| Crystal | Band gap (eV) |
|---|---|
| Mn3P | 0 |
| Rb4Pb(PSe4)2 | 2.22 |
| GaP0.8As0.2 | 2.2 |
| Ga1.04In0.96P2 | 1.9 |
| Cu6PS5Cl | 2.22 |
| tricadmium diphosphide (Cd3P2) | 0.55 |